Task: give the experimental result for GaAs (F-43m).
Answer: Knoop hardness 7.3 GPa